Ce4Se3O4 is characterized by a gap of around 1.69 eV.

Nb3Se12I (E_g = 0.2 eV) is a narrow-gap material.

K2ZnSn2Se6's gap is 1.71 eV.

CsGaSe3 (E_g = 2.17 eV) is a semiconductor.

The accepted value for the gap of ReSeS is 1.39 eV.

Ge2SeS exhibits a gap of about 1.28 eV.